Gap
- CdLa2S4: 2.6 eV
- LaRhSb: 0 eV
- lanthanum tantalum oxynitride (LaTaON2): 2.0 eV
- lanthanum metal: 0 eV
- lanthanum manganese oxide (LaMnO3): 1.1 eV
- AgLa3GeS7: 2.5 eV